For Tl2Mn2O7, the band gap is 1.6 eV.

MnGa4 has no band gap: it is a metal.

Manganese(II) pyrovanadate is a semiconductor whose band gap is 1.75 eV.

The band gap is 1.2 eV in lithium manganese(III,IV) oxide (LiMn2O4), against 0.7 eV in Mn15Si26.

Eg(MnZn(GeN2)2) = 2.6 eV.

Mg0.375Mn0.625GeN2 has a wider band gap (2.7 eV) than MnCd4Te5 (1.72 eV).

Manganese germanium nitride possesses a band gap of 2.5 eV.

For lutetium manganite, Eg = 1.1 eV.